CsZnPrTe3 is characterized by a band gap of about 2.12 eV. Cs2TeBr6 is a semiconductor whose band gap is 2.2 eV.